InAs0.81P0.19 and Sr2InSbO6 have bandgaps of 0.56 and 4.2 eV, respectively.